Laboratory data

- C (P63/mmc, monolayer, monolayer graphene): 2D band shift per percent uniaxial tensile strain (not pressure), 633 nm excitation: value (experimental) -48.5 cm-1/%
- P (Cmce, few layer, black phosphorus (orthorhombic, puckered layers)): uniaxial strain coefficient (not pressure), Ag2, zigzag compressive, magnitude: value (experimental) 2.22 cm-1/%
- Te (P3121, film, trigonal, helical chains): E2 (upper E mode) red-shift per % uniaxial tensile strain along c (strain, not pressure, coefficient; magnitude): value (experimental) 1.2 cm-1/%
- P (Cmce, few layer, orthorhombic black phosphorus): strain coefficient (not pressure) of Ag1 Raman mode, uniaxial tensile strain along armchair: value (experimental) -1.37 cm-1/%
- C (P63/mmc, monolayer, monolayer graphene): 2D band shift rate per percent uniaxial tensile strain (strain, not pressure, coefficient), 488 nm excitation: value (experimental) -53.6 cm-1/%